Table 2. Band gap of some solids
Material	E_g (eV)
BaSnO₃	3.1
ZnSnP₂ (chalcopyrite)	1.66
Cs2Sn0.25Ti0.75Br6	1.81
SnS1.62Se0.38	1.79
SnPbO₃	2.8
Cu2ZnSn0.8Si0.2Se4	1.3
AgAlSnSe₄	1.85
Sr₂SnS₅	2.38
Cs₂SnI₂Cl₂	2.62
BiSnSbO₆	2.83